## In (I4/mmm, powder): Volume thermal expansion coefficient of solid indium compressed to between about 5.0 and 11.4 GPa, from about 300 to 500 K: the highest value found over that pressure range (±0.6), below the 9.63e-5 1/K quoted for ambient pressure and changing little within the range. The paper omits the factor 1e-5, which is inferred from its ambient value and tabulated densities
Measured results
value: 6.9 1e-5 1/K

## ZrO2 (P42/nmc, polycrystal, 573 to 2584 K): Mean volumetric thermal expansion coefficient of ZrO2 in the tetragonal P42/nmc phase (the unchanged structure, before it turns into fluorite), from 300 to 2311 °C; positive means expansion on heating. It is the trend through the authors' cell volume at 2311 °C and earlier measured volumes of stable and metastable tetragonal ZrO2; the cubic fluorite phase has 3.7e-5 1/K from 2311 to 2710 °C
Measured results
value: 3.9 1e-5 1/K

## SiO2 (P3121, polycrystal): Thermal expansion of SiO2 in the rutile structure (stishovite) instead of quartz: constant term a0 of the zero-pressure volume expansion coefficient a0 + a1*T, with a1 = 10.9e-9 /K^2, so about 1.7e-5 /K at 300 K, fitted to P-V-T data up to 10 GPa and 1273 K (the phase's own value, not a difference from quartz; positive means expansion on heating)
Measured results
value: 1.4 1e-5 1/K